Another example is Cd₄SiS₆, with an energy gap of about 2.75 eV.

YPd₂Si₂ has no energy gap: it is a metal.

SiBiTe₃'s energy gap is around 0.25 eV.

Si0.068Ge0.916Sn0.016 is a semiconductor with an energy gap of 0.71 eV.

LaRu₃Si₂ is a metallic conductor, and has no energy gap.

CePd₂Si₂ has an energy gap of 0 eV. It is a metal.

For Cu₂CdSiS₄, the energy gap is around 2.45 eV.

What is the energy gap of Cu₂SrSiS₄? It is 3.04 eV.

The energy gap of Zr₂Ru₃Si₄ is 0 eV, as it is metallic.

FeSi₄P₄ is a semiconductor with an energy gap of around 1.18 eV.